How wide is the gap in Tl2SiSe3? It's 2.1 eV. Na6Si3S8O is a wide-gap material whose gap is 3.57 eV. CaAl2Si2 is a metal, with no gap. How wide is the gap in K3Ta3Si2O13? It's 4.1 eV. Take the gap of Cu2SiS3 to be 2.56 eV. The gap of UCu2Si2 is 0 eV, as it is metallic. What is the gap of Ag2In2SiSe6? It is 1.68 eV. Rh4Sc5Si10 is a metallic conductor, and has no gap. Calcium magnesium silicide (CaMgSi) is a narrow-gap material with a gap of around 0.26 eV. What is the gap of TaGeSi? It has none, as it is a metal.